Experimental results

[experimental] DyZn (Pm-3m): magnetic order = ferromagnetic
[experimental] Ca4FeN4 (Ibca, powder, orthorhombic Ibca, 1.5 K): magnetic order = antiferromagnetic